Table 3. Band gap of some solids
Material	Eg (eV)
Zn0.1Cd0.9Te0.1S0.9	2.16
CsZnLaTe3	2.12